The bandgap in Li₂SnS₃ amounts to 2.38 eV.

The bandgap of Li is 0 eV, as it is metallic.

Hg₃Li is a metallic conductor, and has no bandgap.

Li0.2Zn0.8Ge1.2Ga0.8N3's bandgap is 3.16 eV.

The conduction band of LiMgP lies 2.43 eV above its valence band.

The bandgap in Li₄CdGe₂S₇ amounts to around 3.6 eV.

LiBO₂ is known to have a bandgap of about 7.56 eV.

Li₂SrGeS₄ is characterized by a bandgap of 3.75 eV.

LiEuPSe₄'s bandgap is 2.0 eV.

Li₂CoSnS₄ exhibits a bandgap of around 2.42 eV.